For CuIr₂S₄, Eg = 0.15 eV. The energy gap of CeIr₂B₂ is 0 eV, as it is metallic. SrIr₂ is a metallic conductor, and has no energy gap. What is the energy gap of IrCr₃? It has none, as it is a metal. Ir has no energy gap: it is a metal. Y₃Ir is metallic, so its energy gap is 0 eV.